KHgSbSe3
Forbidden gap: 1.85 eV

potassium metavanadate
Forbidden gap: 3.1 eV

K3Li2Nb5O15
Forbidden gap: 3.2 eV

K2SrTa2O7
Forbidden gap: 3.8 eV

potassium chlorate(V)
Forbidden gap: 8.0 eV

KAg2PS4
Forbidden gap: 2.92 eV